Table 1. Bandgap of some solids
Material	$E_g$ (eV)
La2Sn2O7	4.5
U3F12(H2O)	3.8
K4Ce2Ta10O30	2.3
Bi5O7I	2.59
LiB3O5	7.78
ScCuCa0.03O2	3.9
Zn2Mo3O8	1.9
La2O2SO4	5.3
ZnFe2O4	1.9
PbFe12O19	2.3